Some typical values of the gap are 1.54 eV for HfS0.8Se1.2, 1.82 eV for zinc indium selenide (ZnIn2Se4), 0 eV for tantalum diselenide (TaSe2), 1.32 eV for Dy4O4Se3, 1.7 eV for Lu2EuSe4 and 1.74 eV for cadmium(II) selenide.